| Compound | Eg (eV) |
|---|---|
| TaPbS2 | 0 |
| TlPb2Br0.5I4.5 | 2.39 |
| Pb2As2S5 | 1.64 |
| Cs4PbI6 | 3.38 |
| Pb3Se2Br2 | 1.48 |
| CsPbBr0.6Cl2.4 | 2.79 |
| Ag2PbSiS4 | 1.87 |
| Pb0.67La0.22TiO3 | 3.26 |
| Pb14As6S23 | 1.38 |
| Pb19As26S58 | 1.59 |